Values from experiment

| composition | unit cell, experimental |
|---|---|
| Li12Mg3Si4 (I-43d) | a = 10.688 Å, 16.06 Å³ per atom |
| C32H22Br2CuN6S4 (P-1, 293 K) | a = 11.136 Å, b = 11.884 Å, c = 14.756 Å |
| Y1.2La0.8Ni7 (R-3m, 3-layer polytype) | a = 5.007 Å, c = 36.488 Å |
| Li3Sb (P63/mmc) | a = 4.689 Å, c = 8.328 Å |
| NaSbS2 (C2/c) | a = 8.232 Å, b = 8.252 Å, c = 6.836 Å |
| Ba2YIrO6 (Fm-3m, cubic double perovskite, 198 K) | a = 8.339 Å |
| Ti5.04Si2.44Al0.52 (P63/mcm) | a = 7.502 Å, c = 5.179 Å |
| InMnO3 (P63cm, powder, hexagonal manganite, 300 K) | a = 5.884 Å, c = 11.483 Å |